Ba3Ta2ZnO9 (P-3m1, powder) by measurement -> unit cell a = 5.788 Å, c = 7.099 Å
Y3Fe5O12 (Ia-3d) by measurement -> unit cell a = 12.376 Å, 11.85 Å³ per atom
Y1.938Eu0.002Zr0.06O3 (Ia-3, doped, cubic bixbyite) by measurement -> unit cell a = 10.59 Å
SnI2 (C2/m) by measurement -> unit cell a = 14.17 Å, b = 4.535 Å
CsSn0.14Ge0.86Br3 (R3m) by measurement -> unit cell a = 7.941 Å, c = 9.928 Å
PrTiGe (P4/nmm, powder) by measurement -> unit cell a = 4.136 Å, c = 7.913 Å
Zr2CuSb3 (P-4m2) by measurement -> unit cell a = 3.94 Å, c = 8.697 Å, 22.51 Å³ per atom
UGeAu (P63/mmc) by measurement -> unit cell a = 4.353 Å, c = 15.474 Å, 21.16 Å³ per atom
GdClO (P4/nmm, powder) by measurement -> unit cell a = 3.937 Å, c = 6.649 Å
Ca7Ni4Sn13 (P4/m) by measurement -> unit cell a = 11.2 Å, c = 4.594 Å, 24.01 Å³ per atom
Zn3P2H10C4N10O8 (C2/c, 296 K) by measurement -> unit cell 9.89 Å³ per atom
BaSiO3 (P212121) by measurement -> unit cell a = 4.58 Å, b = 5.611 Å, c = 12.431 Å
YbMn2O5 (Pbam) by measurement -> unit cell a = 7.195 Å, b = 8.424 Å, c = 5.657 Å, 10.71 Å³ per atom
Os0.95Pt0.05 (P63/mmc) by measurement -> unit cell a = 2.735 Å, c = 4.322 Å
K3InAu5 (Imma, 293 K) by measurement -> unit cell a = 5.561 Å, b = 19.645 Å, c = 8.502 Å, 25.80 Å³ per atom
Ba3Ta2MnO9 (P-3m1, powder, 300 K) by measurement -> unit cell a = 5.823 Å, c = 7.125 Å